| Crystal | Band gap (eV) |
|---|---|
| BaSr2Sc2Cu2S2O5 | 3.21 |
| UCu2Sn | 0 |
| BaCu3InS4 | 2.02 |
| dicopper oxide (Cu2O) | 2.1 |